The energy gap of EuV2BiO8 is 2.64 eV. V2PbO6 has a 2.6 eV energy gap. VAl(TeO4)2 is known to have an energy gap of 2.9 eV. Pb2V2Se2O11's energy gap is around 2.39 eV.